Band gap
- H2O: 7.4 eV
- AlH3: 3.72 eV
- NaH3(SeO3)2: 4.95 eV
- AgH3C4IN: 2.92 eV
- YH3: 2.45 eV
- C5H6ClN3O2: 2.87 eV